Sr2Co(BO3)2
Band gap: 3.5 eV

Co2Ge3Te3
Band gap: 0.77 eV

LuCo2
Band gap: 0 eV

CoP2
Band gap: 0.34 eV

CoC2(SN)2
Band gap: 3.2 eV

CoGeY
Band gap: 0 eV